{"formula": "Co (Fm-3m, polycrystal): Fall in saturation magnetisation per gram, relative to pure Co, for each wt% of W dissolved in cobalt (empirical linear fit to measurements: sigma/sigma_Co = 1 - 1.71 x weight fraction of W; a positive number is a decrease)", "source": "experimental", "value [% per wt% W]": 1.71}